Table 3. Band gap of some solids
Material	E_g (eV)
Na2SrGeS4	3.8
NaSb	0.82
Cs2NaLa0.995Ce0.005Br6	5.95
Na2In2GeSe6	2.47
Na2ZnGe2Se6	2.36
sodium chloride	8.7
NaAsS2	2.23
Na2KSb	1.0
Na3C3N3O3	5.06
Na4SnSe4	2.17